Bi0.5Y0.5VO4 is known to have a bandgap of 2.7 eV.

K0.5Bi0.5TiO3's bandgap is about 3.01 eV.